FeGa2.466Al0.534 is characterized by a bandgap of approximately 0.35 eV. Consider LuFeO3, which has a bandgap of approximately 2.06 eV. The accepted value for the bandgap of FeTe2 is 0.92 eV. Another example is Fe2Mo3O8, with a bandgap of 1.0 eV. CdFe2O4 is a semiconductor. Its bandgap is around 2.3 eV. FeSe2 (Eg = 0.9 eV) is a semiconductor.